For Sr4V2(Se2O7)3, the bandgap is approximately 2.66 eV. For Hg2GeSe4, $E_g$ = 1.17 eV.